The band gap is 3.4 eV in niobium pentoxide (Nb2O5), against 3.38 eV in zinc antimonate (ZnSb2O6). Iron pyroborate has a 3.6 eV band gap. Calcium copper oxychloride is a semiconductor. Its band gap is about 2.04 eV. For lanthanum stannate (La2Sn2O7), Eg = 4.5 eV. AgScO2 is known to have a band gap of 3.8 eV.